Bi₇O₅F₁₁ possesses a band gap of 4.05 eV. The band gap of Ba₂TbBiO₆ is 0.92 eV. The band gap of LiBiO₃ is 1.63 eV. Bi₂S₃'s band gap is 1.3 eV. Take the band gap of LaPdBi to be 0.05 eV. CuBi₂O₄ possesses a band gap of approximately 1.75 eV. U₃Bi₄Ni₃ ($E_g$ = 0.1 eV) is a narrow-gap material. Bi₃Rh is a metal, with no band gap. Bi₁₂O₁₅Cl₆ has a wider band gap (2.54 eV) than BiGdO₃ (2.25 eV).